For KZn2BO3Cl2, the band gap is 6.39 eV.

The band gap of HoB6 is 0 eV, as it is metallic.

YSeBO2 exhibits a band gap of approximately 3.45 eV.

Nb2B5 has no band gap: it is a metal.

CePt3B is a metallic conductor, and has no band gap.

The valence and conduction bands of Ga4B2O9 are separated by about 4.46 eV.

Eg(NaB3P2S10) = 3.42 eV.

For ErIr4B4, the band gap is zero.

LaPt2B2C has a band gap of 0 eV. It is a metal.

TaB2 has no band gap: it is a metal.